Laboratory data

compound & method & value [at.% Ru] \\
\hline
ScB2 (P6/mmm, polycrystal, 1073 K): Solubility limit of Ru in AlB2-type scandium diboride (Sc1-xB2) at 800 °C: only about 3 at.% Ru dissolves (a solubility, not an energy; the source doesn't say whether the percentage is of all atoms or of the metal atoms) & experiment & 3 \\